Lu2Si2O7 is known to have an energy gap of 7.15 eV.

LiNbO3's energy gap is 4.0 eV.

LiInTe2's energy gap is 1.5 eV.

For LiI, Eg = 6.1 eV.

For Li0.02Mg0.99Zr0.99N2, the energy gap is 2.0 eV.

What is the energy gap of LiAg3(RuO3)2? It is 0.1 eV.

The energy gap of Li2MnSn3S8 is approximately 1.28 eV.

What is the energy gap of LiIO3? It is 4.37 eV.

Li2ZrTeO6 is characterized by an energy gap of about 4.06 eV.

The valence and conduction bands of Li5GaSe4 are separated by approximately 3.2 eV.